[lab-measured] TiAl2O5 (Cmcm, powder): Wavelength of the spin-allowed d-d absorption band 3A2(F) to 3T1(F) of octahedral Ni2+ in Al2TiO5 (Al2-2xNixTi1+xO5, x = 0.1 to 0.4; Ni2+ plus Ti4+ replace two Al). It is a transition within the dopant ion, below the host's absorption edge: value = 717 nm